Band-gap energy
- Nd3WO6Cl3: 3.66 eV
- NdCuO2: 3.14 eV